## TePb (Fm-3m): Upper bound on the solubility of Ni in melt-grown PbTe (y in Pb1-yNiyTe, in mol%); with 1 mol% Ni in the charge, the excess forms inclusions close to NiTe
Measured results
value: 0.35 mol%

## GeTe (R3m): Solubility limit of GaTe in GeTe, that is the largest percentage of Ge that Ga replaces in the solid solution (temperature not stated)
Measured results
value: 5 mol%